Experimental results

Researchers measured TiB2 (P6/mmm, powder) and found that its unit cell is a = 3.025 Å, c = 3.226 Å.

Researchers measured GaH15C4N2 (P21/c) and found that its unit cell is 9.31 Å³ per atom.

When Sb2S3 (Pnma) is measured, the unit cell is a = 11.3 Å, b = 3.837 Å, c = 11.22 Å, 24.32 Å³ per atom.

Researchers measured Na2CuF4 (P21/c) and found that its unit cell is a = 3.267 Å.